| Crystal | Band gap (eV) |
|---|---|
| Cs3Sb1.48Bi0.52Cl9 | 2.83 |
| CsSnCl₃ | 2.8 |
| Cs₄CuSb₂Cl₁₂ | 1.0 |
| Cs2SnCl4.86Br1.14 | 4.03 |
| RbZn₂BO₃Cl₂ | 6.26 |
| K₂PdCl₄ | 1.83 |